Vanadium aluminium carbide (V2AlC) is a metallic conductor, and has no bandgap.

Consider zinc carbodiimide, which has a bandgap of about 4.32 eV.